Some typical values of the band gap are 1.54 eV for Li2CuMo2O8, 2.86 eV for lithium indium diselenide, 3.0 eV for Cu0.11Li0.89GaO2, 3.02 eV for LiLa3GeS7, 7.78 eV for LBO and 2.0 eV for LiEuAsS3.